What is the band gap of Ta3Al? It has none, as it is a metal. The band gap of AlPt is 0 eV, as it is metallic. LuAl3 is a metal (E_g = 0 eV). Ba8Al2IrO14's band gap is approximately 0.7 eV. AuAl2 has no band gap: it is a metal. CePdAl3 has no band gap: it is a metal.